Table 8. Band gap of some solids
Material	E_g (eV)
LuRuB2	0
Li4MgGe2S7	4.12
Hg3Mg5	0
MgTi2(PO5)2	3.37
Mg3Pb3TeP2O14	4.96
magnesium arsenide (Mg3As2)	2.6
NbMg2	0
Cd0.45Mg0.55Se	2.82
K2Mg0.5Zn2.5Se4	3.06
magnesium heptaboride	1.9